EuS (Fm-3m) was studied experimentally, and its elastic constant C44 equals 27 GPa.